Some typical values of the forbidden gap are 1.3 eV for I, 0.1 eV for ZrI2, 2.5 eV for RbAu(IO3)4, 2.8 eV for TlI, 2.92 eV for AgH3C4IN and 1.4 eV for CsSnI2Br.